Laboratory data

formula & method & unit cell \\
\hline
GdPt3 (Pm-3m) & experiment & a = 4.091 Å, 17.12 Å³ per atom \\
CaMnSi2O6 (C2/c) & experiment & 11.48 Å³ per atom \\
Sb2Cl5F4 (C2/c) & experiment & 24.00 Å³ per atom \\
URhS3 (Pnma) & experiment & a = 7.119 Å, b = 8.618 Å, c = 5.978 Å, 18.34 Å³ per atom \\
HgS (F-43m, 295 K) & experiment & a = 5.841 Å \\
CaV2H8O10 (P-1, 298 K) & experiment & 10.13 Å³ per atom \\
C4H4NO2 (P-1, 298 K) & experiment & 9.86 Å³ per atom \\
Fe1.9656Al0.0344O3 (R-3c) & experiment & a = 5.036 Å, c = 13.761 Å \\
K2InP2S7 (C2/m, 100 K) & experiment & 25.31 Å³ per atom \\
PrOBr (P4/nmm, 293 K) & experiment & a = 4.067 Å, c = 7.467 Å \\
Al(OH)3 (P21/c) & experiment & b = 5.078 Å \\
BC9O2F6 (P21/c, 291 K) & experiment & 11.63 Å³ per atom \\